The energy gap is 4.9 eV for BaZr0.9999Bi0.0001O3 and 4.1 eV for BaTa2O6.